Experimental results

## TiAlCu2 (Fm-3m)
Measured results
unit cell: a = 6.024 Å, 13.66 Å³ per atom